NaBrO3 has a 4.85 eV bandgap.

Na3Cu4S4 has a bandgap of 0 eV. It is a metal.

Na2La2Ti3O10 (Eg = 3.5 eV) is a wide-gap material.

Consider NaBr, which has a bandgap of about 7.5 eV.

The bandgap of NaMo6S8 is 0 eV, as it is metallic.

Consider NaYbS2, which has a bandgap of about 2.7 eV.